{"formula": "CuNd2Ge2O8 (Cm, monoclinic, I1m1 setting, I1m1 setting)", "source": "measured", "unit cell": "a = 8.342 Å, b = 15.372 Å, c = 5.157 Å"}
{"formula": "OsSb2Te (Im-3)", "source": "measured", "unit cell": "a = 9.298 Å"}